composition & method & value [degC] \\
\hline
AlFe3 (Fm-3m, polycrystal): Chemical ordering temperature (B2 to homogeneous D03, on cooling at 2 K/min, approximate) of Fe73.5Al13.9Ga12.6, i.e. slightly Fe-poor Fe3Al with about 48% of the Al replaced by Ga; the temperature itself, not a shift from Fe3Al & experiment & 630 \\
TiPd (Pmma): Martensite start temperature (cubic B2 to orthorhombic B19, on cooling) of TiPd with 0.18 at.% Hf in place of Ti (Ti49.82Pd50Hf0.18) & experiment & 505 \\
TiNi (P21/m): Temperature of the structural transition from martensite to cubic B2 austenite in Ti50Ni43Pd7, i.e. NiTi with 14% of the Ni replaced by Pd & experiment & 66.2 \\
Bi2Pd (C2/m): Temperature at which monoclinic α-Bi2Pd (C2/m, the stable form at low temperature) turns into tetragonal β-Bi2Pd (I4/mmm) on heating, by DTA at 20 °C/min & experiment & 378 \\
ZrO2 (P21/c): Temperature at which ZrO2 with 6% of its Zr replaced by Ce finishes returning from tetragonal to monoclinic on cooling (martensite finish, approximate) & experiment & 642 \\
CuNi2Sn (Fm-3m, polycrystal): Temperature at which the orthorhombic 2H phase (beta-Cu3Ti type, Pmmn) reverts to the cubic D03 phase (Fm-3m) on heating, in Ni-20Cu-25Sn (at.%), which is richer in Ni than Ni2CuSn (25 at.% Cu). The alloy is all cubic above it, and the two phases coexist below it & experiment & 630 \\
TiPd (Pmma): Martensite start temperature (cubic B2 to orthorhombic B19, on cooling) with 2 at.% Hf in place of Ti (Ti48Pd50Hf2), down from 527 degC in undoped TiPd & experiment & 494 \\
BaTiO3 (P4mm, polycrystal): Ferroelectric Curie temperature (tetragonal to cubic) of BaTi1-xZrxO3 with x = 0.006 of the Ti replaced by Zr & experiment & 133.4 \\
Fe3Pt (Pm-3m): Curie temperature of chemically ordered (L12) Fe3Pt, below which the Fe spins order ferromagnetically (all parallel) & experiment & 137 \\
Ti (P63/mmc): Temperature of the hcp-bcc (alpha-beta) transformation of titanium saturated with yttrium: the eutectoid beta-Ti = alpha-Ti + alpha-Y, with the eutectoid point at 0.4 wt% Y (the temperature itself, not a shift from pure Ti) & experiment & 870 \\
LuTaO4 (P2/c, powder): Firing temperature at which LuTaO4 powder is found partly converted from the M' form (P2/c) to the M fergusonite form (C2/c); powder fired at 1740 degC is wholly M' and powder fired at 1840 degC is wholly M (a preparation temperature, not an equilibrium transition temperature) & experiment & 1800 \\
AlPt (P213): Temperature above which the CsCl-type (beta) phase of PtAl is stable. It exists only Pt-rich (51 to 56 at.% Pt), and on cooling through this temperature decomposes eutectoidally into P213 (FeSi-type) PtAl and Pt5Al3, so this is not a polymorphic transition of stoichiometric PtAl & experiment & 1260 \\
PbS (Fm-3m): Critical (upper consolute) temperature of the miscibility gap in rock-salt PbS1-xTex (PbS-PbTe join): below it the solid solution separates into PbS-rich and PbTe-rich phases, above it Te replaces S in any amount & experiment & 805 \\
BaTiO3 (P4mm): Ferroelectric Curie temperature (tetragonal to cubic) with a nominal 1, 3, 5 or 7% of Ba replaced by Y, the same for all four and down from 120 degC in undoped BaTiO3 & experiment & 115 \\
TiPd (Pmma): Martensite start temperature (cubic B2 to martensite, on cooling) of TiPd with 6 at.% Co in place of Pd (Ti50Pd44Co6), down from above 500 degC in undoped TiPd & experiment & 417 \\
Co (Fm-3m): Curie temperature of fcc cobalt, where ferromagnetic (parallel) order gives way to paramagnetism, by extrapolation of the spontaneous magnetization & experiment & 1121 \\
Fe3C (Pnma, powder): Ferromagnetic Curie temperature of cementite with 20% of its C replaced by B (nominal Fe3C0.8B0.2), up from 210 degC without boron & experiment & 255 \\
AlFe3 (Fm-3m, polycrystal): D03 to B2 order-order transition temperature on heating of Fe3Al with 25 at.% Cr replacing Fe (Fe-25Al-25Cr); the temperature itself, not a shift & experiment & 527 \\
ZnCu2SnSe4 (I-4, film): Critical temperature of the Cu-Zn order-disorder transition in kesterite Cu2ZnSnSe4 (Cu and Zn ordered below it and random above it; not a Cu-Sn disordering), uncertainty 20 degC & experiment & 200 \\
VO2 (P42/mnm, film): Largest rise (approximate; positive = higher than undoped) of the monoclinic-to-rutile insulator-metal transition temperature on heating caused by Si doping, from 67.8 degC in the undoped film to 72.3 degC; above about 1.2 at.% Si the film amorphizes and the transition is lost. The source writes the films as V1-xSixO2, with Si in place of V, not of O & experiment & 4.5 \\
Sr2TaInO6 (C2/m): Temperature at which Sr2InTaO6 changes on heating from the room-temperature monoclinic P21/n (P21/c, No. 14) phase to the monoclinic I2/m (C2/m, No. 12) phase, by loss of the in-phase octahedral tilt; P21/n is the stable phase below it & experiment & 605 \\
AgSbS2 (C2/c, powder): Cation-ordering transition temperature (Ag/Sb-ordered monoclinic alpha to disordered cubic beta), onset of a smeared DTA peak on heating, with Cd at 6.2% of all atoms (2 Cd replacing Ag + Sb); lowered from 367 degC in Cd-free AgSbS2 (+/-5 degC) & experiment & 322 \\
BaTiO3 (Amm2, polycrystal, 91.7% dense): Temperature of the transition between the ferroelectric rhombohedral and ferroelectric orthorhombic (Amm2) phases, the lower limit of the orthorhombic phase, in BaTiO3 ceramic with 0.5 at.% Ce3+ on the Ba site (Ba0.995Ce0.005Ti0.99875O3); the authors ascribe its lying above an undoped single crystal's -90 degC to the small grain size (1.2 um) & experiment & -69 \\
BeF2 (P3121): Temperature of the inversion of quartz-form BeF2 from low quartz (P3121, stable below) to high quartz (P6222, stable above) & experiment & 220 \\
ZnCl2 (Pna21, powder): Approximate temperature at which Pna21 (δ) ZnCl2 converts to I-42d (α) on cooling at 5 K/min with residual water vapour present. The change is induced by water and is not an equilibrium transition of the dry crystal, which stays Pna21 down to room temperature & experiment & 100 \\
BaTiO3 (Amm2, powder): Temperature of the ferroelectric rhombohedral to ferroelectric orthorhombic (Amm2) transition with 10% of Ba replaced by Sr; the same as the -80 degC of undoped BaTiO3 by DSC in the same study & experiment & -80 \\
U3Si (Pm-3m): Temperature above which body-centred tetragonal U3Si (I4/mcm, the room-temperature form) transforms on heating to the ordered cubic Cu3Au-type form (Pm-3m); the tetragonal form is the stable one below it (uncertainty ±5 °C) & experiment & 756 \\
LiTaO3 (R3c): Ferroelectric Curie temperature of congruent LiTaO3 doped with 2 mol% MgO (nominal, in the melt), up from 625.1 °C in the undoped congruent crystal & experiment & 675.2 \\
VO2 (P42/mnm, film): Rutile-to-monoclinic (metal-to-insulator) transition temperature on cooling of VO2 with 4 at% La replacing V (undoped film: 57.1 degC) & experiment & 49.2 \\
BaTiO3 (Amm2): Temperature of the ferroelectric orthorhombic-to-rhombohedral transition of BaTiO3 with 2% of Ti replaced by Cr4+; it is -80 degC undoped, so Cr4+ keeps the orthorhombic phase stable to lower temperature & experiment & -105 \\
CdGeAs2 (I-42d): Temperature above which CdGeAs2 and ZnGeAs2 mix in all proportions (top of the miscibility gap of Cd1-xZnxGeAs2, Zn on the Cd site); below it the solid solution separates into Cd-rich and Zn-rich chalcopyrites & experiment & 440 \\
TiPd (Pmma): Martensite start temperature (cubic B2 to orthorhombic B19, on cooling) of undoped Ti50Pd50, the reference for Zr replacing Ti & experiment & 527 \\